C14H14N2O2 is a semiconductor with a band gap of approximately 2.5 eV.

The accepted value for the band gap of Ca6Sb0.94Bi1.06N2 is around 1.1 eV.

BaSrTa2(NO2)2's band gap is 1.95 eV.

C8H22N2OBi2I8 exhibits a band gap of 1.91 eV.